Te2Pd (P-3m1): Lowest Te content x in PdSe(2-x)Te(x) at which the trigonal P-3m1 structure of PdTe2 is kept as Se replaces Te (55% of the Te replaced); at x = 0.8 and 0.7 a monoclinic C2/c phase forms instead | measured | value 0.9 Te atoms per formula unit